C8H22N2O20's band gap is around 4.01 eV. The band gap of KHgC4 is 0 eV, as it is metallic. C (diamond) possesses a band gap of 5.47 eV. CeNi2B2C has no band gap: it is a metal. The band gap of ThC2 is 0 eV, as it is metallic. It takes 2.77 eV to lift an electron across the band gap of Rb2PdC2.